Researchers measured BaFe2As1.77P0.23 (I4/mmm, 300 K) and found that its unit cell is a = 3.95 Å, c = 12.96 Å.